FeS exhibits a forbidden gap of about 0.1 eV. Pb2As2S5 (Eg = 1.64 eV) is a semiconductor. With a forbidden gap of 1.43 eV, Cu2GeS1.8Se1.2 is a semiconductor. KAgTeS3 is a semiconductor with a forbidden gap of around 2.4 eV.